Forbidden gap
- Pb2As2S5: 1.64 eV
- NaSnAs: 0.65 eV
- CsBaAsS4: 2.91 eV
- titanium arsenide: 0 eV